Forbidden gap
- Cs₂In₂Cl₆: 3.0 eV
- Rb₇Sb₃Cl₁₆: 3.27 eV
- Cs2SnCl5.11Br0.89: 4.42 eV
- Bi₄ClI₃O₄: 1.81 eV
- NbCl₅: 2.7 eV
- CsTl0.84Cl3: 2.5 eV
- C₁₆H₂₄Br₂Cl₂CuN₂: 2.09 eV
- Cd₃PCl₃: 2.7 eV
- CsSnBr₂Cl: 2.1 eV
- LaBi₂ClO₄: 2.79 eV